Cerium dicarbide (CeC₂) is a metallic conductor, and has no bandgap.

Ce₄Sb₃ is metallic, so its bandgap is 0 eV.

Cu₂CeSe₃ exhibits a bandgap of 0.22 eV.

CePt has no bandgap: it is a metal.

CeSbSe₂O has a bandgap of approximately 0.6 eV.

CePt₃B has no bandgap: it is a metal.

Ce₂TeO₂ is a semiconductor. Its bandgap is approximately 2.1 eV.

For CePt₂Si₂, the bandgap is zero.

The bandgap in CsCe₂CuSe₄ amounts to around 1.55 eV.

Ce(AgGe)₂ is metallic, so its bandgap is 0 eV.